## Zn0.998Bi0.002O (P63mc, film, optical transmittance and reflectance)
Measured results
band gap: 3.27 eV

## EuCdGeS4 (Ama2)
Measured results
band gap: 2.5 eV

## Sb2S3 (Pnma, orthorhombic layered stibnite, UV-visible absorption)
Measured results
band gap: 1.73 eV

## CdS (F-43m)
Measured results
band gap: 2.5 eV

## Zn0.73Mg0.27O (P63mc)
Measured results
band gap: 3.8 eV

## Ge0.94Sn0.06 (Fd-3m, diamond cubic alloy, photoluminescence, 79 K)
Measured results
band gap: 0.68 eV

## PbPd0.3Ti0.7O3 (P4mm, film, tetragonal perovskite, UV-visible absorption)
Measured results
band gap: 3.0 eV

## SrFeO3 (Pm-3m, film, ellipsometry (0.36-4.76 eV))
Measured results
band gap: 0.0 eV